Experiments find that ErCl3O12 (P63/m) has a unit cell of a = 9.197 Å, c = 5.597 Å, 12.81 Å³ per atom. Experiment gives Ni3Sb4O6F6 (I-43m, 293 K) a unit cell of a = 8.078 Å, 13.87 Å³ per atom. Experiments find that CsCdAsSe3 (P21/c, 296 K) has a unit cell of 32.15 Å³ per atom. Experiments find that KHC3O2 (P21/c, 293 K) has a unit cell of 12.80 Å³ per atom.